The bandgap is 3.39 eV for Ga0.999Eu0.001N, 2.05 eV for GaSe, 0 eV for Co2FeGa, 0 eV for CoGa3, 2.44 eV for Tb4GaSbS9, 2.26 eV for GaP, 2.7 eV for GaFeO3, 4.7 eV for SrGa2O4, 0.68 eV for GaAs0.25Sb0.75 and 0.9 eV for Ga0.6In0.4As.